The conduction band of FeSi4P4 lies 1.18 eV above its valence band.

What is the forbidden gap of W3P? It has none, as it is a metal.

Take the forbidden gap of BiPO4 (P21/c) to be about 3.85 eV.

Another example is Eu(CdP)2, with a forbidden gap of 1.23 eV.

The forbidden gap of ZnSiP2 (2.1 eV) is narrower than that of K4GeP4S12 (3.0 eV).

ScV0.2P0.8O4 is known to have a forbidden gap of around 4.18 eV.

LiZnPS4 is a wide-gap material with a forbidden gap of around 3.38 eV.

How wide is the forbidden gap in Tl3PS4? It's approximately 2.2 eV.

Another example is GeP, with a forbidden gap of about 0.9 eV.